The band gap is 2.89 eV for Na0.3K0.7Ag2PS4, 0 eV for Hg₃K, 2.7 eV for K₂Hg₃Ge₂S₈, 3.06 eV for K2Mg0.5Zn2.5Se4, 2.3 eV for KBiP₂S₆ and 3.8 eV for K₂SrTa₂O₇.